Values from experiment

## Sm1.96Bi0.04Ir2O7 (Fd-3m, doped, cubic pyrochlore, 300 K)
Lab-measured results
bulk modulus: 215 GPa

## NaN3 (C2/m)
Lab-measured results
bulk modulus: 18 GPa

## CuFeO2 (R-3m, powder)
Lab-measured results
bulk modulus: 148 GPa

## BaO (Fm-3m)
Lab-measured results
bulk modulus: 75 GPa

## CuS2 (Pa-3, powder)
Lab-measured results
bulk modulus: 99 GPa

## Pb3MgNb2O9 (Pm-3m)
Lab-measured results
bulk modulus: 103 GPa

## EuH2 (Pnma, powder)
Lab-measured results
bulk modulus: 40 GPa

## BaCa(CO3)2 (P21/m, barytocalcite, monoclinic, 300 K)
Lab-measured results
bulk modulus: 57 GPa

## Al2Mo3C (P4132, powder, 293 K)
Lab-measured results
bulk modulus: 222 GPa

## ZnAu (Pm-3m)
Lab-measured results
bulk modulus: 122 GPa

## Ti3SiC2 (P63/mmc)
Lab-measured results
bulk modulus: 206 GPa

## Mg3Sb2 (P-3m1, powder, trigonal CaAl2Si2-type, 300 K)
Lab-measured results
bulk modulus: 38 GPa

## MnSe2 (Pa-3, powder)
Lab-measured results
bulk modulus: 56 GPa

## LuVO4 (I41/amd, powder)
Lab-measured results
bulk modulus: 147 GPa

## AlBO3 (R-3c, powder)
Lab-measured results
bulk modulus: 207 GPa

## NbN (P63/mmc, ceramic, hexagonal epsilon, 300 K)
Lab-measured results
bulk modulus: 373 GPa

## ZnTe (F-43m, powder, zinc blende (ZnTe-I))
Lab-measured results
bulk modulus: 51 GPa

## MoB2 (P6/mmm, powder)
Lab-measured results
bulk modulus: 317 GPa

## Al2(FeSi)3 (P-1, polycrystal, 98% dense)
Lab-measured results
bulk modulus: 152 GPa

## Pr2CuO4 (I4/mmm, powder, 30 K)
Lab-measured results
bulk modulus: 165 GPa

## Co2Te3O8 (C2/c, powder)
Lab-measured results
bulk modulus: 40 GPa

## Pu0.9764Ga0.0236 (Fm-3m, 14.63 K)
Lab-measured results
bulk modulus: 38 GPa

## AgBr (Fm-3m)
Lab-measured results
bulk modulus: 38 GPa

## LaMnO3 (Pnma)
Lab-measured results
bulk modulus: 97 GPa

## MgAl2O4 (Fd-3m, 293 K)
Lab-measured results
bulk modulus: 197 GPa

## AlHO2 (Pmn21, powder)
Lab-measured results
bulk modulus: 152 GPa

## Na4Si24 (Cmcm, powder)
Lab-measured results
bulk modulus: 87 GPa

## Mg2Ge (Fm-3m)
Lab-measured results
bulk modulus: 55 GPa

## SrRuO3 (Pnma, polycrystal, 97% dense)
Lab-measured results
bulk modulus: 172 GPa

## CeSb (Fm-3m, powder)
Lab-measured results
bulk modulus: 72 GPa

## NiC2(SN)2 (C2/m, powder, 295 K)
Lab-measured results
bulk modulus: 16 GPa

## NiTe2 (P-3m1, powder)
Lab-measured results
bulk modulus: 53 GPa